Measured properties

KInBr4 (Pnna) was studied experimentally, and its unit cell equals a = 7.891 Å, b = 10.39 Å, c = 10.39 Å, 35.49 Å³ per atom.